Experiment gives ZnCr2Se4 (Fd-3m) a highest zone-centre phonon of 297 cm⁻¹.